The band gap of RbNi₂Se₂ is 0 eV, as it is metallic.

The band gap of ThNi₅ is 0 eV, as it is metallic.